Table 5. Gap of some solids
Material	$E_g$ (eV)
Ir₃Y	0
Ir₃Si₅	1.2
Ir₂La	0
La₃Ir₃O₁₁	0.06
KBiO₃	2.04
K₃Ta₂AsS₁₁	2.21